formula, source, value [times lower]
CdSe (P63mc): Factor by which the measured thermal conductivity of Cd1-xMgxSe single crystals falls as the Mg fraction x on the Cd site rises from 0 to about 0.40 (conductivity of CdSe divided by that of the alloy; a rounded figure), experimental, 3
"InSe (R3m, Hall, 295 K): Factor by which the room-temperature electron Hall mobility of Sn-doped InSe falls as quasi-hydrostatic pressure is raised beyond 12 kbar (towards about 40 kbar), after rising up to 12 kbar; upper end of the reported range of 3 to 5. The authors ascribe the fall to trapping of bulk electrons by a deep donor level, and Si-doped samples show no such strong fall", experimental, 5